Ti0.875V0.125O2 is characterized by a band gap of 2.59 eV. AlPO4 has a wider band gap (8.1 eV) than CuYO2 (3.5 eV). The accepted value for the band gap of CaIrO3 is 0.34 eV.